Values from experiment

[lab-measured] Mn2V2O7 (C2/m, film, beta, monoclinic, UV-vis spectroscopy): band gap = 1.72 eV
[lab-measured] GeI2 (P-3m1, optical measurement): band gap = 2.59 eV
[lab-measured] CaTaO2N (Pnma, powder, orthorhombic perovskite, diffuse reflectance): band gap = 2.4 eV
[lab-measured] FeAgS2 (I-42d, nanostructure, optical measurements on nanowire ensembles): band gap = 0.88 eV
[lab-measured] Hf0.98Cu0.02S2 (P-3m1, doped, 1T, CdI2-type, optical absorption, 300 K): band gap = 2.22 eV
[lab-measured] LiGeSe2 (P-1, UV-visible-NIR diffuse reflectance): band gap = 2.08 eV
[lab-measured] BaZrS3 (Pnma, band-to-band photoluminescence, 295 K): band gap = 1.92 eV
[lab-measured] TiO2 (I41/amd, powder, anatase, UV-vis diffuse reflectance): band gap = 3.25 eV